Ca(ZnSb)2
Band gap: 0.26 eV

BaRu4Sb12
Band gap: 0 eV